What is the bandgap of YH3? It is about 2.45 eV.

EuH2 is a semiconductor. Its bandgap is approximately 1.85 eV.